Rb2Au2Cd2S4 and RbH have band gaps of 2.81 and 4.91 eV, respectively.

The accepted value for the band gap of RbPbPSe4 is 2.07 eV.

Rb2Ba(MoO4)2's band gap is 4.4 eV.

For RbTiPO5, $E_g$ = 3.35 eV.

Rb1.56Ni0.78Ti7.22O16 is a semiconductor with a band gap of 2.45 eV.